Ba₂ZnS₃ possesses a forbidden gap of 3.18 eV.

The conduction band of Cu2ZnSn0.8Si0.2Se4 lies 1.3 eV above its valence band.

The forbidden gap in Zn0.5Mg0.5Ga2O4 amounts to about 4.75 eV.

Cu2.03Zn1.04Ge0.66Si0.31Se4's forbidden gap is 1.47 eV.

Na₂ZnGe₂S₆ is a wide-gap material. Its forbidden gap is 3.25 eV.

Li0.1Zn0.9Ge1.1Ga0.9N3 has a forbidden gap of approximately 3.1 eV.